KBiS2 (R-3m, 293 K) was studied experimentally, and its unit cell equals a = 4.129 Å, c = 22.09 Å, 27.18 Å³ per atom.
Sr3Ti1.5Fe0.5O7 (I4/mmm) was studied experimentally, and its unit cell equals a = 3.894 Å, c = 20.306 Å.
Cu3SbS4 (I-42m) was studied experimentally, and its unit cell equals a = 5.385 Å, c = 10.754 Å, 19.49 Å³ per atom.
C7H6BFO3 (P-1, 293 K) was studied experimentally, and its unit cell equals 10.24 Å³ per atom.
As measured, C9H10N2S (P-1, 293 K) is found to have a unit cell of 9.84 Å³ per atom.
Rb2Zn3Se4O12 (P21/c, 293 K) was studied experimentally, and its unit cell equals 17.32 Å³ per atom.
Eu4I6O (P63mc, 293 K) was studied experimentally, and its unit cell equals a = 10.404 Å, c = 7.996 Å, 34.07 Å³ per atom.
As measured, ZrCl4 (P2/c) is found to have a unit cell of a = 6.361 Å, b = 7.407 Å, c = 6.256 Å.
As measured, Ca3WO5Cl2 (Pnma) is found to have a unit cell of a = 11.82 Å, b = 5.587 Å, c = 11.132 Å.
As measured, Na4SnSe4 (P-421c, 296 K) is found to have a unit cell of a = 8.167 Å.
As measured, Li3TaO4 (Fm-3m, 295 K) is found to have a unit cell of a = 4.214 Å.
As measured, Ca2B2O5 (P21/c) is found to have a unit cell of 12.04 Å³ per atom.
Co (P63/mmc) was studied experimentally, and its unit cell equals a = 2.507 Å, c = 4.069 Å, 11.07 Å³ per atom.
Ir0.95Pt0.05Te2 (P-3m1, trigonal 1T (CdI2-type), 300 K) was studied experimentally, and its unit cell equals a = 3.939 Å, c = 5.389 Å.
As measured, TaAlO4 (C2/m) is found to have a unit cell of a = 12.135 Å, b = 3.776 Å, c = 6.449 Å.
HoOF (R-3m, powder) was studied experimentally, and its unit cell equals a = 3.804 Å, c = 18.935 Å.
Ni2Mn1.6In0.4 (P4/mmm, tetragonal L1_0, 300 K) was studied experimentally, and its unit cell equals a = 3.862 Å, c = 3.468 Å.
As measured, HfSe2 (P-3m1, powder) is found to have a unit cell of a = 3.742 Å, c = 6.153 Å.
Te6Br2O11 (Cmcm) was studied experimentally, and its unit cell equals a = 11.816 Å, b = 6.88 Å, c = 15.823 Å, 16.93 Å³ per atom.
Rb2NbF6 (P-3m1, 293 K) was studied experimentally, and its unit cell equals a = 6.071 Å, c = 4.801 Å, 17.03 Å³ per atom.
EuMn2Sb2 (P-3m1) was studied experimentally, and its unit cell equals a = 4.581 Å, c = 7.674 Å.
GaSbCl6 (P21/c) was studied experimentally, and its unit cell equals 29.48 Å³ per atom.
As measured, AlPt3 (P4/mbm, powder, GaPt3 type) is found to have a unit cell of a = 5.465 Å, c = 7.804 Å.
Rb2OsBr6 (Fm-3m, 250 K) was studied experimentally, and its unit cell equals a = 10.427 Å.